Energy gap
- yttrium oxyfluoride: 7.2 eV
- Rh5Y: 0 eV
- yttrium(III) phosphate: 8.1 eV
- YB2C2: 0 eV
- Y2Co17: 0 eV
- CuY3GeS7: 2.12 eV